The band gap is 1.5 eV for LiInTe2, 5.47 eV for Li2MgGeO4, 3.71 eV for LiNb3O8 and 3.98 eV for Li2HfTeO6.